CsSn0.66Ge0.34Br3 is a semiconductor with a bandgap of around 1.9 eV.

Take the bandgap of Na2In2GeSe6 to be 2.47 eV.

K4GeSe4 has a bandgap of approximately 2.46 eV.

Sr2MnGe2O7's bandgap is about 3.5 eV.